Measured properties

Experiment gives UO2 (Fm-3m, 295 K) a heat capacity of 64 J/(mol K).
Experiment gives Er2Ti2O7 (Fd-3m, 298.15 K) a heat capacity of 219 J/(mol K).
Experiment gives La2O3 (P-3m1, 298.15 K) a heat capacity of 109 J/(mol K).
Experiments find that TiCl2 (P-3m1, 298.15 K) has a heat capacity of 70 J/(mol K).
Experiments find that Pr (P63/mmc, polycrystal, 298.15 K) has a heat capacity of 27 J/(mol K).
Experiment gives La3TiSb5 (P63/mcm, 300 K) a heat capacity of 224 J/(mol K).
Experiments find that Ge (Fd-3m, 298.15 K) has a heat capacity of 23 J/(mol K).
Experiment gives C6H4N2O4 (P21/c, 298.15 K) a heat capacity of 200 J/(mol K).
Experiments find that Zr (P63/mmc, 298.15 K) has a heat capacity of 25 J/(mol K).
Experiments find that Cr2NiO4 (I41/amd, polycrystal, 298.15 K) has a heat capacity of 142 J/(mol K).
Experiment gives Cu (Fm-3m, 298.15 K) a heat capacity of 24 J/(mol K).
Experiments find that InI (Cmcm, 300 K) has a heat capacity of 53 J/(mol K).
Experiments find that FeTiO3 (R-3, 298.15 K) has a heat capacity of 99 J/(mol K).
Experiment gives YPO4 (I41/amd, 298.15 K) a heat capacity of 99 J/(mol K).
Experiment gives Tb3Al1.5Ga3.5O12 (Ia-3d, 298 K) a heat capacity of 362 J/(mol K).
Experiments find that MnF2 (P42/mnm, 298.15 K) has a heat capacity of 67 J/(mol K).
Experiments find that WO2 (P21/c, 298.15 K) has a heat capacity of 56 J/(mol K).
Experiments find that In2Te3 (Imm2, powder, orthorhombic ordered metal-deficient zinc blende, 298.15 K) has a heat capacity of 125 J/(mol K).
Experiment gives Re7B3 (P63mc, 298 K) a heat capacity of 210 J/(mol K).
Experiment gives ScTa(PbO3)2 (Fm-3m, polycrystal, 300 K) a heat capacity of 221 J/(mol K).
Experiments find that NiO (Fm-3m, 300 K) has a heat capacity of 44 J/(mol K).
Experiment gives Na2MoO4 (Fd-3m, 298.15 K) a heat capacity of 142 J/(mol K).
Experiment gives ZnTe (F-43m, 298.15 K) a heat capacity of 50 J/(mol K).
Experiments find that KO2 (I4/mmm, 298.15 K) has a heat capacity of 78 J/(mol K).